Table 7. Band gap of some solids
Material	$E_g$ (eV)
Y4S3(Si2O7)	3.6
CsZnYSe3	2.41
YInO3	3.8
KY(WO4)2	4.3
Y4GaSbS9	2.06
Y2I2C2	0